Hg2Nb2O7 exhibits a bandgap of about 1.8 eV. Take the bandgap of lithium metaniobate (LiNbO3) to be around 4.0 eV. NbN0.8 is a metal (E_g = 0 eV). For niobium(IV) carbide, the bandgap is zero. The bandgap of Nb6Sn5 is 0 eV, as it is metallic. Nb3Tl is a metallic conductor, and has no bandgap.